Reported measurements

- LiNbO3 (R3c, powder): Solubility limit of Na on the Li site of LiNbO3 in ceramics made at 1050 °C (Li0.96Na0.04NbO3); with more Na, a separate Na-rich rhombohedral phase forms across a miscibility gap: value (measured) 0.04 fraction of Li sites